Reported measurements

As measured, Mg3(PO4)2 (P21/c, powder, 298 K) is found to have a unit cell of a = 5.079 Å.
K3GdF6 (P21/c) was studied experimentally, and its unit cell equals a = 6.376 Å, b = 6.592 Å.
As measured, Ba2CdTe3 (Pnma, 293 K) is found to have a unit cell of a = 9.841 Å, b = 4.75 Å, c = 19.101 Å, 37.20 Å³ per atom.
ZnNd0.05Fe1.95O4 (Fd-3m, doped, cubic spinel) was studied experimentally, and its unit cell equals a = 8.45 Å.
SrTi(PO4)2 (C2/c) was studied experimentally, and its unit cell equals a = 16.462 Å, b = 5.172 Å, c = 8.119 Å.
As measured, C6H13ClNO (P-1, 173 K) is found to have a unit cell of 8.47 Å³ per atom.
Ba2Ni3F10 (C2/m) was studied experimentally, and its unit cell equals a = 18.542 Å, b = 5.958 Å, c = 7.821 Å.
As measured, NaEuS2 (R-3m, powder) is found to have a unit cell of a = 4.042 Å, c = 19.92 Å.
LiCoAsO4 (Pnma, powder) was studied experimentally, and its unit cell equals a = 10.461 Å, b = 5.997 Å, c = 4.887 Å.
As measured, Zr0.8349Sc0.1651O1.9174 (P42/nmc, nanostructure) is found to have a unit cell of c = 5.094 Å.
As measured, NaH (Fm-3m, powder, cubic rock salt, 300 K) is found to have a unit cell of a = 4.883 Å.
As measured, MgH2SO5 (C2/c) is found to have a unit cell of 9.89 Å³ per atom.